Bandgap
- GaTe0.6Se0.4: 1.78 eV
- Cu6GeWSe8: 1.59 eV
- CdCr2Se4: 1.3 eV
- NaK3Sn3Se8: 2.2 eV
- Cu2Se: 1.2 eV
- CuGa0.75In0.25Se2: 1.46 eV
- CuSbSe2: 1.1 eV
- AgInSnSe4: 0.94 eV
- Cu7GeSe5I: 1.37 eV
- SbSeI: 1.7 eV